Bandgap
- Hg7InS6Cl5: 2.54 eV
- CsPbBr0.6Cl2.4: 2.79 eV
- Gd2Cl3: 0.85 eV
- Cs4CuSb2Cl12: 1.0 eV